Tl₂GeTe₅ has a band gap of 0.17 eV.

The accepted value for the band gap of Cu₇GeSe₅I is 1.37 eV.

For Mn0.55Zn0.45GeN2, Eg = 2.6 eV.

The band gap in Ag₂GeS₃ amounts to around 1.98 eV.

Scandium digermanide (ScGe₂) is a metal, with no band gap.

The band gap of Ge0.825Sn0.175 is 0.38 eV.

For Sr₁₈Ge₉O₅S₃₁, the band gap is around 3.61 eV.

Lithium thiogermanate (Li₄GeS₄) possesses a band gap of around 4.13 eV.

Li₂HgGeSe₄ possesses a band gap of 2.27 eV.

GeIrZr has a band gap of 0 eV. It is a metal.